Laboratory data

## C3H10NBr (P21/m, 100 K)
Measured results
unit cell: 9.4 Å³ per atom

## Ba0.75Ca0.25ZrO3 (Pm-3m, film, 298.15 K)
Measured results
unit cell: a = 4.16 Å